The band gap is 2.2 eV for cadmium silicon phosphide (CdSiP2), 0 eV for Pd3P, 3.8 eV for BaTi(PO4)2, 1.88 eV for lead hexaselenohypodiphosphate, 3.1 eV for Cs4GeP4S12, 5.1 eV for lithium nickel phosphate, 1.4 eV for palladium phosphide sulfide, 1.99 eV for Li3InP2, 0 eV for PRuTi and 1.18 eV for FeSi4P4.